compound & method & unit cell \\
\hline
Al2Si4O11 (P-1, powder) & experiment & a = 5.191 Å \\
Ba5NbTa3O15 (P-3m1, 293 K) & experiment & a = 5.795 Å, c = 11.816 Å \\
NH4TiOF3 (Pca21, orthorhombic layered, Pca21 setting, 300 K) & experiment & a = 7.553 Å, b = 6.305 Å, c = 7.585 Å \\
LiSn4Rh (I4/mcm) & experiment & a = 6.587 Å, c = 11.364 Å, 20.55 Å³ per atom \\
Ga2MnCo (Fm-3m, powder) & experiment & a = 5.832 Å \\
Ce4Si4O3.24N6.88Cl0.88 (P213, powder, cubic low-pressure phase) & experiment & a = 10.432 Å \\
Rb7NbAs4 (Pmn21) & experiment & a = 10.592 Å, b = 9.528 Å, c = 8.604 Å, 36.18 Å³ per atom \\
NdHO (P4/nmm, powder) & experiment & a = 7.848 Å, c = 5.56 Å \\
RbBe2BO3F2 (R32, 293 K) & experiment & a = 4.439 Å, c = 19.82 Å, 12.53 Å³ per atom \\
CuGaS2 (I-42d) & experiment & a = 5.34 Å, c = 10.47 Å \\
Yb2Se3O12 (P21/c) & experiment & 16.63 Å³ per atom \\
LaB5O9 (P21/c) & experiment & 9.90 Å³ per atom \\
KLi2As (Pmmn) & experiment & a = 4.458 Å, b = 6.715 Å, c = 6.27 Å \\
Mo0.3W0.7 (Im-3m) & experiment & a = 3.16 Å \\
Cs2AgInBr6 (Fm-3m, powder, cubic double perovskite) & experiment & a = 11 Å \\
Nb0.1Pt0.9 (Fm-3m) & experiment & a = 3.932 Å \\
Ba0.92La1.08Mn1.048Ru0.952O6 (Pnma, 300 K) & experiment & a = 5.598 Å, b = 7.916 Å, c = 5.62 Å \\
Nd2Sn2O7 (Fd-3m, polycrystal) & experiment & a = 10.578 Å \\
MgSiP2 (I-42d) & experiment & a = 5.72 Å, c = 10.11 Å \\
Hf3PbC2 (P63/mmc, polycrystal) & experiment & a = 3.336 Å, c = 19.766 Å \\
H9C6SN3 (P-1, 140 K) & experiment & 9.90 Å³ per atom \\
BaCa2Si3O9 (P-1) & experiment & 13.27 Å³ per atom \\
Cu2GeS0.6Se2.4 (Imm2) & experiment & a = 3.925 Å, b = 11.729 Å \\
C4H6AsN2IF6 (Pa-3, 100 K) & experiment & a = 10.109 Å, 12.91 Å³ per atom \\
Mn3Ga (P63/mmc, powder) & experiment & a = 5.401 Å \\
TaSSe (P-3m1) & experiment & a = 3.417 Å, c = 6.147 Å \\
VSO5 (Pnma) & experiment & a = 7.389 Å, b = 6.274 Å, c = 7.079 Å, 11.72 Å³ per atom \\
Ti0.942Fe1.902Mo0.156 (P63/mmc) & experiment & a = 4.81 Å, c = 7.91 Å \\
Na8Al8Si38 (Pm-3n, type-I clathrate) & experiment & a = 10.326 Å \\
Sn4As3 (R-3m) & experiment & a = 4.083 Å, c = 36.002 Å, 24.76 Å³ per atom \\
C10H8Cl2F2N2Pt (P-1, 150 K) & experiment & 11.95 Å³ per atom \\
Ca2N (R-3m, 298 K) & experiment & a = 3.627 Å, c = 18.972 Å, 24.02 Å³ per atom \\